compound, source, refractive index
"SiO2 (P3121, at 1945.7 nm, in the basal plane, 293 K)", experimental, 1.5
"C2H4 (P21/c, film, at 670 nm, 60 K)", experimental, 1.5
"BaBr2(H2O)2 (C2/c, at 589 nm, greatest principal value)", experimental, 1.7
"Na3Li3Al2F12 (Ia-3d, at 589 nm)", experimental, 1.3